Laboratory data

compound	unit cell (measured)
LiY2Ti2S2O5 (Immm)	a = 3.832 Å, b = 3.919 Å, c = 22.301 Å, 13.95 Å³ per atom
TbSi2Ni (Cmcm)	a = 3.996 Å, b = 16.404 Å, c = 3.964 Å, 16.24 Å³ per atom
BaCuTe2O7 (Ama2)	a = 5.487 Å, b = 15.412 Å, c = 7.207 Å, 13.85 Å³ per atom
LiMgCrF6 (P42/mnm)	a = 4.603 Å
GaAs0.251P0.749 (F-43m)	a = 5.502 Å
K3BSb4O13 (P-1)	14.25 Å³ per atom
CaO (Fm-3m, 298 K)	a = 4.811 Å, 13.92 Å³ per atom
BeO (P63mc)	a = 2.694 Å, c = 4.393 Å, 6.90 Å³ per atom
Pd0.75Ag0.25 (Fm-3m)	a = 3.934 Å
EuCuO2 (R-3m, powder)	a = 3.632 Å, c = 17.074 Å
C6H12ON4S (P-1, 100 K)	9.28 Å³ per atom
CsGaSe2 (C2/c, powder, 293 K)	b = 11.057 Å
TiTaO4 (P42/mnm)	a = 4.709 Å
CuH2C2BrN (P-1, 120 K)	a = 3.901 Å, b = 6.928 Å, c = 7.731 Å
Tl2HgSnSe4 (I-42m)	a = 8.041 Å, c = 6.885 Å
Na3InAs2 (P21/c)	a = 9.677 Å, b = 7.547 Å, c = 15.731 Å
HoP5O14 (C2/c)	12.77 Å³ per atom
CeIn7Pt2 (I4/mmm, polycrystal)	a = 4.602 Å, c = 21.601 Å
SnBi1.6Sb0.4Te4 (R-3m)	a = 4.385 Å, c = 41.603 Å
BH12C6BrN2O4 (P1, 293 K)	10.85 Å³ per atom
C5H12Cl2N4OZn (P-1, 100 K)	a = 7.878 Å, b = 7.895 Å, c = 9.16 Å
C14H26NiO6 (P-1, 293 K)	8.66 Å³ per atom
BaY2ZnO5 (Pnma, powder)	a = 12.337 Å, b = 5.709 Å, c = 7.07 Å
Ag2Ta4O11 (R-3c)	a = 6.21 Å, c = 36.871 Å